Measured properties

Researchers measured Cu0.465Ga0.43Ge0.565S2 (I-42d) and found that its unit cell is a = 5.33 Å.
When LaFeAsO (P4/nmm, powder, tetragonal ZrCuSiAs type) is measured, the unit cell is a = 4.038 Å, c = 8.753 Å.
Researchers measured RbDy2CuSe4 (Cmcm, 153 K) and found that its unit cell is a = 4.124 Å, b = 14.083 Å, c = 14.291 Å.
Researchers measured Rb2LiGaF6 (R-3m) and found that its unit cell is c = 28.563 Å.